formula & method & value [K] \\
\hline
SrTiO3 (Pm-3m): Ferroelectric ordering temperature with 0.9% of the Sr replaced by Ca, reached on cooling within the tilted phase; pure SrTiO3 does not order ferroelectrically & experiment & 27 \\
VO2 (P42/mnm, powder): Temperature of the transition from the rutile phase to the V-V dimerised monoclinic phase in undoped VO2, the reference for a Nb series in which 3% Nb on the V site lowers it to 303 K & experiment & 333.4 \\